Values from experiment

[measured] Hf3Ge2 (P4/mbm, polycrystal, 873 K): Solubility limit of Al in Hf3Ge2 at 600 °C, as a substitutional solid solution (Al in place of Ge), in atomic percent of all atoms; 2.5 at.% is about one Ge atom in 16. A phase-diagram limit, not a measured energy: value = 2.5 at.% Al